Experiment gives Er2Ni1.78In (P4/mbm, 12 K) a unit cell of a = 7.32 Å, c = 3.6 Å.
Experiments find that Sr3GaAs3 (Pnma, 200 K) has a unit cell of c = 6.5 Å.